The gap of CeIr2B2 is 0 eV, as it is metallic.

PrNi2B2C has a gap of 0 eV. It is a metal.